The valence and conduction bands of FeGa2.466Al0.534 are separated by about 0.35 eV. Ferric oxychloride possesses a band gap of about 1.9 eV. Copper iron tin sulphide (Cu2FeSnS4) is a semiconductor. Its band gap is around 1.5 eV. LaFePO has no band gap: it is a metal.